Experimental results

## ZnCd5O6 (Fm-3m, 100 nm)
Experimental results
electron mass: 0.17 m_e

## GaAs (F-43m, film, zinc blende, 4.2 K)
Experimental results
electron mass: 0.066 m_e

## Mg2Sn (Fm-3m)
Experimental results
electron mass: 0.15 m_e

## CdAs2 (I4122, in the basal plane)
Experimental results
electron mass: 0.58 m_e

## Tl3SbS3 (R3m, 10 K)
Experimental results
electron mass: 0.12 m_e

## Sn (Fd-3m)
Experimental results
electron mass: 0.024 m_e

## Mg2Sn (Fm-3m)
Experimental results
electron mass: 1.2 m_e

## Pb0.987Eu0.013Te (Fm-3m, transverse, 4.2 K)
Experimental results
electron mass: 0.026 m_e

## FeSb2 (Pnnm, 5 K)
Experimental results
electron mass: 5.4 m_e